Na₂Zn₂S₃ has a gap of 3.6 eV.

The gap of Na₂MnGe₂Se₆ (1.93 eV) is narrower than that of Na₂ZnSnS₄ (3.1 eV).

NaSc(SeO₃)₂ is an insulator whose gap is approximately 5.5 eV.